What is the band gap of Pu2C3? It has none, as it is a metal. Pu is a metal (Eg = 0 eV). The band gap of PuP is 0 eV, as it is metallic. PuRh2 has no band gap: it is a metal. For PuAl2, the band gap is zero. Pu3S4 is a semiconductor whose band gap is 0.5 eV. The band gap of PtSn is 0 eV, as it is metallic. Pt has no band gap: it is a metal. PtS exhibits a band gap of around 0.64 eV. The band gap of LaPt5 is 0 eV, as it is metallic.